Measured properties

Experiments find that TeI (P-1, thermal activation, 300 K) has a band gap of 1.1 eV. Experiments find that Lu0.5Ho0.5VO4 (I41/amd, diffuse reflectance) has a band gap of 3.68 eV. Experiments find that Ga0.2In1.8Se3 (P61, position of the exponential absorption edge (optical pseudogap), in the basal plane, 295 K) has a band gap of 1.98 eV. Experiments find that Ca6SiGeO2 (Pnma, diffuse reflectance) has a band gap of 0.84 eV. Experiment gives GaS0.37Se0.63 (P-6m2, optical absorption, 300 K) a band gap of 2.24 eV. Experiment gives GaTe0.65Se0.35 (C2/m, optical absorption and photoluminescence) a band gap of 1.8 eV. Experiments find that BaZr0.8Sn0.2O3 (Pm-3m, UV-vis diffuse reflectance at room temperature) has a band gap of 4.5 eV. Experiment gives AlN (P63mc, film, wurtzite, UV-visible transmission) a band gap of 6.03 eV. Experiment gives BaTiS3 (P63/mmc, lowest infrared absorption edge) a band gap of 0.27 eV. Experiment gives ZnGeN2 (Pna21, powder) a band gap of 3.42 eV. Experiments find that Sr2Ni0.8Zn0.2TeO6 (C2/m, diffuse reflectance, 298 K) has a band gap of 3.76 eV. Experiments find that WSe2 (P63/mmc, monolayer, 2H monolayer, scanning tunneling spectroscopy, 100 K) has a band gap of 2.18 eV. Experiment gives Be0.28Zn0.72O (P63mc, film) a band gap of 4.13 eV. Experiment gives BaHf0.64Zr0.36S3 (Pnma, diffuse reflectance) a band gap of 1.96 eV. Experiment gives LiNb3(Bi2O7)2 (C2/c, UV-visible spectra) a band gap of 3.0 eV. Experiments find that Ga0.9979Fe0.0021N (P63mc, free exciton A energy from reflectivity, 1.6 K) has a band gap of 3.48 eV. Experiments find that Ga1.04In0.96P2 (F-43m, absorption edge from p-i-n photocurrent, 300 K) has a band gap of 1.89 eV. Experiment gives Al0.95Ga0.05As0.533Sb0.467 (F-43m, photocurrent onset at room temperature) a band gap of 1.61 eV. Experiments find that GaSb (F-43m, zinc blende, low-temperature photoluminescence, 0 K) has a band gap of 0.81 eV. Experiments find that Ba2GdInSe5 (Cmc21, diffuse reflectance) has a band gap of 2.24 eV. Experiments find that V4Ag2O11 (C2/m, nanostructure, diffuse reflectance) has a band gap of 2.0 eV. Experiment gives ZnCu2Sn0.6Ge0.4Se4 (I-4, film) a band gap of 1.15 eV. Experiments find that SnO2 (P42/mnm, powder, rutile, UV-vis-NIR diffuse reflectance) has a band gap of 3.8 eV. Experiments find that NaBr (Fm-3m) has a band gap of 7.1 eV.